TlSbP2Se6 ($E_g$ = 1.68 eV) is a semiconductor.

HfS0.51Se1.49 is known to have a forbidden gap of 1.35 eV.

TmMo6Se8 has no forbidden gap: it is a metal.

The valence and conduction bands of K2FeGe3Se8 are separated by 1.95 eV.

Strontium monoselenide (SrSe) is known to have a forbidden gap of about 3.81 eV.

For CsCe2CuSe4, the forbidden gap is 1.55 eV.

With a forbidden gap of about 2.29 eV, CuGaS1.5Se0.5 is a semiconductor.

CdIn2Se4 (α) has a forbidden gap of 1.51 eV.

Take the forbidden gap of bismuth triselenide (Bi2Se3) to be around 0.27 eV.

The forbidden gap of Pb2TiOF(SeO3)2Cl is about 3.34 eV.